Take the band gap of Cs₄MnSb₂Cl₁₂ to be about 2.98 eV. It takes 2.0 eV to lift an electron across the band gap of CsCuCe₂S₆.